E_g(K2Na2Sn3S8) = 2.38 eV.

How wide is the band gap in KSnSb? It's 0.54 eV.

Sn7Ru3 has no band gap: it is a metal.

What is the band gap of Cu2ZnSn0.5Ge0.5S4? It is 1.94 eV.

Cs2SnI0.43Cl5.57 has a 3.32 eV band gap.

With a band gap of 2.4 eV, stannous iodide (SnI2) is a semiconductor.

Li2SnS3 exhibits a band gap of about 2.38 eV.

The accepted value for the band gap of Cs2SnBr4.25Cl1.75 is 3.33 eV.

What is the band gap of AgGaSnSe4? It is 1.7 eV.

La2SnSe5 possesses a band gap of 1.65 eV.